Band gap
- KC₃: 0 eV
- H₄Pb₃C₄Br₄O₄: 3.71 eV
- vanadium monocarbide: 0 eV
- Hg(CNO)₂: 4.4 eV
- Mn₃SnC: 0 eV
- benzene (C₆H₆): 8.0 eV